Experimental results

## FeSb2 (Pnnm, orthorhombic Pnnm, temperature-dependent optical conductivity, along a)
Experimental results
band gap: 0.021 eV

## AlCuSe2 (I-42d, film, photoreflectance, 77 K)
Experimental results
band gap: 2.7 eV